lutetium phosphate
Gap: 8.27 eV

YTaN₂O
Gap: 2.1 eV

Ag₂Nb₄O₁₁
Gap: 3.1 eV

Sr₃Sc₂Cu₂S₂O₅
Gap: 3.14 eV

nickel(II) chromite
Gap: 1.8 eV

Eu₂ZnGe₂S₆O
Gap: 2.35 eV

Pb0.67La0.22TiO3
Gap: 3.26 eV

CuNb₃O₈
Gap: 1.3 eV

Ge(SeO₃)₂
Gap: 5.27 eV

lead(IV) oxide
Gap: 1.7 eV